Ba2YInSe5 and BGGS have forbidden gaps of 2.31 and 3.26 eV, respectively.

The valence and conduction bands of Ba1.25Sr0.75ZnWO6 are separated by 3.34 eV.

The forbidden gap in barium sulphide amounts to around 3.8 eV.